$E_g$(AgBiSeO) = 0.95 eV. Bi2Mo3O12 is known to have a band gap of 2.88 eV.